LaNiSi
Energy gap: 0 eV

Ni(CN)2
Energy gap: 2.0 eV

Ni3TeO6
Energy gap: 2.6 eV

La3Ni4P4O2
Energy gap: 0 eV

NiMnSb
Energy gap: 0 eV

NiSc2
Energy gap: 0 eV